Laboratory data

formula	anomalous hall conductivity (lab-measured) [S/cm]
MnAlGe (P4/nmm, roughly, in size, with the magnetisation along c, at 2 K, from the Hall resistivity, on a single crystal)	700